Na4CoO3 (Cc) was studied experimentally, and its unit cell equals a = 10.993 Å, b = 5.749 Å, c = 8.13 Å.
As measured, ZnCl2 (I-42d) is found to have a unit cell of a = 5.4 Å, c = 10.35 Å.
As measured, FeSb2S4 (Pnma) is found to have a unit cell of a = 11.44 Å, b = 3.76 Å, c = 14.12 Å, 21.69 Å³ per atom.
As measured, Ba6BiB3S12 (P21/c, 293 K) is found to have a unit cell of 25.68 Å³ per atom.
As measured, Sc2Mn2O7 (Fd-3m, powder) is found to have a unit cell of a = 9.597 Å.
As measured, Li2Sc0.667Cl4 (Fd-3m, powder, spinel) is found to have a unit cell of a = 10.404 Å.
Pr2FeCoO6 (Pnma) was studied experimentally, and its unit cell equals a = 5.466 Å, c = 5.443 Å.
Cu0.5Co0.5Fe2O4 (Fd-3m, 298 K) was studied experimentally, and its unit cell equals a = 8.397 Å.